Table 2. Band gap of some solids
Material	E_g (eV)
scandium sesquisulfide (Sc₂S₃)	2.8
AgScO₂	3.8